TbBRh3 (Pm-3m, polycrystal, 2 K) | experimental | saturation moment per atom 1.6 μB